Band gap
- Nd₃WO₆Cl₃: 3.66 eV
- NdOs₄As₁₂: 0 eV
- Nd₄(GeS₄)₃: 2.62 eV
- neodymium(III) selenide (Nd₂Se₃): 1.6 eV
- Nd₄InSbS₉: 2.12 eV
- NdHfO₂N: 3.4 eV